Table 7. Bandgap of some solids
Material	$E_g$ (eV)
ZnCr₂Se₄	1.28
BaBiSe₃	0.9
LaS0.813Se0.187F	2.53
LiAlSe₂	3.6
Cu₂HgSnSe₄	0.17
Pb0.97Sn0.03Se	0.24
Ba₂GaSe₄	1.63
(TaSe₄)₂I	0.26
CuSSe	0
CsGaSe₃	2.17